Experimental results

formula, source, band gap [eV]
"CdBiO2I (I4/mmm, optical absorption edge)", measured, 2.5
"B6As (R-3m, photoluminescence at 8-294 K, 0 K)", measured, 3.5
"SiC (P63mc, 6-layer polytype, optical)", measured, 3.0
"CuGaSSe (I-42d, experimental value quoted from Samanta)", measured, 2.1
"Bi2Zr2O7 (Fm-3m, diffuse reflectance)", measured, 2.9
"BaTaO2N (Pm-3m, powder, cubic perovskite, diffuse reflectance)", measured, 1.8
Al2O3 (R-3c), measured, 9.0
"ZnS (F-43m, nanostructure, diffuse reflectance)", measured, 3.6
"SrB6 (Pm-3m, cubic hexaboride, ARPES)", measured, 1.1
"HoCrO3 (Pnma, powder, UV-Vis diffuse reflectance)", measured, 3.3
"OsSi2 (Cmce, thermal activation of high-temperature resistivity)", measured, 1.4
"Sr2GaNbO6 (I4/m, powder, diffuse reflectance)", measured, 3.8
"LiNb0.3Ta0.7O3 (R3c, ferroelectric solid solution, UV-vis absorption)", measured, 4.1
"Al0.12Ga0.88N (P63mc, wurtzite, optical transmission, 295 K)", measured, 3.6
"InAgS2 (I-42d, 300 K)", measured, 1.9
"Bi2IBrO2 (P4/nmm, diffuse reflectance)", measured, 1.9
"AlN (P63mc, at 10 K, by cathodoluminescence, on a homoepitaxial film)", measured, 6.1
"Zn0.24Cd0.25Mg0.51Se (F-43m, 77 K photoluminescence of calibration layers, 295 K)", measured, 2.9
"InAs0.35P0.65 (P63mc, nanostructure, wurtzite, micro-photoluminescence, 4 K)", measured, 1.1
"RbZnAgS2 (I4/mmm, UV-vis diffuse reflectance)", measured, 2.0
Sr2Ta2O7 (Cmcm), measured, 4.6
"In0.53Ga0.37Al0.1As (F-43m, zincblende, photoluminescence)", measured, 0.9
"Cu2ZnGeS4 (I-4, spectroscopic ellipsometry at room temperature)", measured, 2.2
"Ti0.95Mg0.05O2 (I41/amd, nanostructure, UV-vis absorption, 295 K)", measured, 3.1